Pb5Sb8S17 and ZnLu2S4 have gaps of 1.5 and 3.7 eV, respectively. PbGa4S7's gap is 3.08 eV. CuPS3 possesses a gap of 2.2 eV. Bismuth sulfide chloride exhibits a gap of 1.89 eV. For TaPbS2, the gap is zero.